With a band gap of about 0.55 eV, PbFe2Te4 is a semiconductor. The conduction band of FeAs2 lies approximately 0.2 eV above its valence band. The band gap in GdFeO3 amounts to about 2.21 eV. LiFeP2O7 possesses a band gap of 2.58 eV. Another example is Fe2SiSe4, with a band gap of 0.66 eV. Ta7Fe3B8 has no band gap: it is a metal. GaFeO3 is known to have a band gap of around 2.7 eV. Consider Fe2TiO5, which has a band gap of approximately 2.2 eV. Co2FeGa has a band gap of 0 eV. It is a metal. For YbFeO3, E_g = 2.1 eV.